ZnV2O6 and K2Zn3S4 have band gaps of 2.09 and 3.7 eV, respectively. How wide is the band gap in Na6ZnS4? It's 3.47 eV. YbPd is a metallic conductor, and has no band gap. YbS is a semiconductor whose band gap is 1.0 eV. With a band gap of around 4.9 eV, YbNbO4 is a wide-gap material. The band gap of YbOs4Sb12 is 0 eV, as it is metallic. How wide is the band gap in CeYbS3? It's about 1.3 eV. YbNi4P2 is a metal, with no band gap. YbMnO3 has a band gap of 1.35 eV.